The bandgap of Cs2ZnGe3Se8 (2.31 eV) is narrower than that of CsAu(IO3)4 (2.6 eV). Cs2Ga2Se5 is known to have a bandgap of approximately 2.08 eV. Cs2Tl2Cl6 possesses a bandgap of 2.5 eV.